EuIr4In2Ge4 is characterized by an energy gap of 0.26 eV. Ti0.77Ge0.23O2 exhibits an energy gap of about 3.03 eV. LiGaGe2Se6 is a semiconductor. Its energy gap is 2.64 eV. Cu6GeWSe8 has a wider energy gap (1.59 eV) than Mg2Ge0.6Si0.4 (0.75 eV). Nb2GeC is a metal, with no energy gap. With an energy gap of around 1.31 eV, Cu2.09Zn1.06Ge0.95Se4 is a semiconductor. Ag6Ge10P12 is a semiconductor with an energy gap of around 0.76 eV. SrAlGe is a metallic conductor, and has no energy gap. The accepted value for the energy gap of Bi12GeO20 is about 3.25 eV.